AgLaSiS₄ (P21/c)
Band gap: 3.33 eV

Ba₂Si₅N₈
Band gap: 4.43 eV

UAl₂Si₂
Band gap: 0 eV

Si0.046Ge0.945Sn0.009
Band gap: 0.7 eV

IrSi₃As₃
Band gap: 1.2 eV

FeSi₂
Band gap: 0.85 eV

Ca₃SiO
Band gap: 0.87 eV

Fe₃Si
Band gap: 0 eV

ZrSi₂
Band gap: 0 eV

Ba1.9Eu0.1MgSi2O7
Band gap: 6.89 eV